The valence and conduction bands of Cu7GeSe5I are separated by 1.37 eV.

Eg(CuBi(PSe3)2) = 1.2 eV.

How wide is the bandgap in copper tungsten sulfide (Cu2WS4)? It's 2.1 eV.

CuBiSeCl2 is a semiconductor. Its bandgap is about 1.33 eV.

It takes about 2.3 eV to lift an electron across the bandgap of copper tungstate.

For Cu0.9Ni0.1, the bandgap is zero.